What is the band gap of LiAl? It has none, as it is a metal. Li₂ZnSnSe₄ has a band gap of approximately 2.0 eV. For Li₂CuMo₂O₈, $E_g$ = 1.54 eV. The accepted value for the band gap of LiLaSiS₄ is approximately 3.71 eV. For Li₄P₂S₆, the band gap is about 3.74 eV. Another example is LaBr₃, with a band gap of 5.3 eV. LaRuSn₃ is metallic, so its band gap is 0 eV. The band gap of LaMgZn₂ is 0 eV, as it is metallic. LaSeF (P4/nmm) has a 2.2 eV band gap. LaFeSiH has no band gap: it is a metal.